For ErAgGe, the gap is zero. For EuAgSeF, Eg = 2.11 eV.